Mg3Sb2 and BaMg3SiN4 have band gaps of 0.82 and 4.0 eV, respectively.

Eg(Mg3Sb1.2Bi0.8) = 0.24 eV.

Consider MgBr2, which has a band gap of around 8.2 eV.

What is the band gap of Mg? It has none, as it is a metal.

How wide is the band gap in Mg(SbO3)2? It's around 4.05 eV.